Measured properties

Researchers measured Fe2Se2O7 (Pccn, orthorhombic Pccn, 4 K) and found that its magnetic order is antiferromagnetic.
Researchers measured FeNb3S6 (P6322, intercalated 2H-NbS2 with ordered root3 x root3 superlattice) and found that its magnetic order is antiferromagnetic.
When CsNiBr3 (P63/mmc) is measured, the magnetic order is antiferromagnetic.
Researchers measured TbMg2Cu9 (P63/mmc, by magnetic susceptibility and heat capacity, on a single crystal, at low temperature) and found that its magnetic order is antiferromagnetic.
When UGe2 (Cmmm, orthorhombic ZrGa2-type) is measured, the magnetic order is ferromagnetic.
When CePt (Cmcm) is measured, the magnetic order is ferromagnetic.
Researchers measured Dy2Be2GeO7 (P-421m, by magnetisation and heat capacity, at low temperature) and found that its magnetic order is antiferromagnetic.
When Co2VGa (Fm-3m, L2_1 cubic full Heusler) is measured, the magnetic order is ferromagnetic.
Researchers measured PuP (Fm-3m, by magnetisation measurements, at low temperature) and found that its magnetic order is ferromagnetic.
When Pr5Si3 (I4/mcm, down to 3 K, by magnetisation and heat capacity, on a single crystal) is measured, the magnetic order is ferromagnetic.
Researchers measured Ba2LuRuO6 (Fm-3m, in a type I pattern of the face-centred cubic lattice, by neutron diffraction, at low temperature) and found that its magnetic order is antiferromagnetic.
When DyMnO3 (Pnma, of the Dy moments, incommensurate for Mn and commensurate for Dy, at 2.4 K, by neutron diffraction, on a single crystal, for Dy) is measured, the magnetic order is antiferromagnetic.
When CeGa3Pd2 (P6/mmm, at low temperature) is measured, the magnetic order is ferromagnetic.
Researchers measured CsNiF3 (P63/mmc, with ferromagnetic ac planes stacked antiferromagnetically, by neutron diffraction, at low temperature) and found that its magnetic order is antiferromagnetic.
Researchers measured GeRuTm (Pnma, of the Tm moments, down to 1.72 K, by SQUID magnetometry, on a polycrystal, for Tm) and found that its magnetic order is none.
Researchers measured LaFeSi (P4/nmm, a Pauli paramagnet, by magnetisation and susceptibility measurements, on a polycrystal) and found that its magnetic order is none.
When VO(PO3)2 (C2/c, powder, alpha, monoclinic C2/c) is measured, the magnetic order is antiferromagnetic.
When Pb0.5Bi0.5Ti0.5Co0.5O3 (P4mm, tetragonal perovskite, 5 K) is measured, the magnetic order is antiferromagnetic.
Researchers measured ErP (Fm-3m, with ferromagnetic (111) planes stacked antiparallel, by neutron diffraction, at low temperature) and found that its magnetic order is antiferromagnetic.
Researchers measured LaMnO3 (Pnma, orthorhombic distorted perovskite (Pbnm)) and found that its magnetic order is antiferromagnetic.
Researchers measured Dy6Mn23 (Fm-3m, from the saturation moment) and found that its magnetic order is ferrimagnetic.
When Ba2MnS3 (Pnma, orthorhombic Pnma, 4 K) is measured, the magnetic order is antiferromagnetic.
Researchers measured GdAs (Fm-3m, in a type-II pattern, with spins alternating along [111], at low temperature) and found that its magnetic order is antiferromagnetic.
Researchers measured TbGe2Pt (Immm, in a modulated pattern, by neutron diffraction, at low temperature) and found that its magnetic order is antiferromagnetic.